SrY2S4
Forbidden gap: 3.1 eV

yttrium gallium garnet (Y3Ga5O12)
Forbidden gap: 6.6 eV

yttrium sesquichloride (Y2Cl3)
Forbidden gap: 1.14 eV

yttrium tetraboride
Forbidden gap: 0 eV

yttrium trihydride
Forbidden gap: 2.45 eV

YCo2
Forbidden gap: 0 eV

YBa2Cu3O6
Forbidden gap: 1.7 eV

Y6Ge2.5S14
Forbidden gap: 1.71 eV

Pd2YSn
Forbidden gap: 0 eV

diyttrium carbide
Forbidden gap: 0 eV